Experimental results

Experiments find that Sr2ScIrO6 (P21/c, powder, 4 K) has a unit cell of b = 5.623 Å. Experiments find that Sm2Ti2Sb2O3 (I4/mmm) has a unit cell of a = 4.032 Å, c = 20.15 Å. Experiment gives LiMgP (F-43m, powder, cubic MgAgAs type (C1b, half-Heusler), 300 K) a unit cell of a = 5.998 Å. Experiment gives Nb0.9Ta0.1Se2 (P63/mmc) a unit cell of a = 3.442 Å, c = 12.56 Å. Experiments find that KHgAs (P63/mmc) has a unit cell of a = 4.506 Å, c = 9.976 Å, 29.24 Å³ per atom. Experiments find that LaGe5 (Immm) has a unit cell of a = 4.029 Å, b = 6.307 Å, c = 9.978 Å. Experiment gives UAs2 (P4/nmm, powder, tetragonal anti-Cu2Sb type) a unit cell of a = 3.96 Å. Experiments find that Fe (Im-3m, powder, bcc) has a unit cell of a = 2.866 Å. Experiment gives BH7CN (P21/c, 100 K) a unit cell of 8.33 Å³ per atom. Experiments find that Gd0.63Yb0.1Er0.02Sc0.25VO4 (I41/amd, nanostructure) has a unit cell of a = 7.122 Å, c = 6.302 Å. Experiments find that Fe0.9Co0.1V2O4 (I41/amd, 10 K) has a unit cell of a = 5.946 Å, c = 8.538 Å. Experiments find that Li3Fe2P3O12 (R-3) has a unit cell of a = 8.316 Å, c = 22.459 Å, 11.21 Å³ per atom. Experiment gives Na4Co7P6O24 (Cm, 293 K) a unit cell of 11.48 Å³ per atom. Experiment gives LuH2SeNO7 (Pbcn, 293 K) a unit cell of a = 16.151 Å, b = 11.854 Å, c = 6.795 Å, 13.55 Å³ per atom. Experiment gives C2H4O (I4, 150 K) a unit cell of a = 10.497 Å, c = 4.097 Å, 8.06 Å³ per atom. Experiments find that CaPtSi3 (I4mm, powder, 298 K) has a unit cell of c = 9.88 Å.